Cu2EuGeS4 has a 2.32 eV forbidden gap. Cu1.10Ga1.09Ge0.91S4 possesses a forbidden gap of around 2.49 eV. For Cu2ZnSnS0.92Se3.08, E_g = 1.19 eV. The valence and conduction bands of Cu2.07Zn1.06Ge0.86Si0.10Se4 are separated by about 1.36 eV. CsCuBr3's forbidden gap is 1.8 eV. What is the forbidden gap of CuTe2? It has none, as it is a metal.